The bandgap is 3.0 eV for Bi₂W₂O₉, 1.76 eV for strontium metaplumbate, 3.5 eV for neodymium tin oxide (Nd₂Sn₂O₇) and 4.2 eV for Sr₂InSbO₆.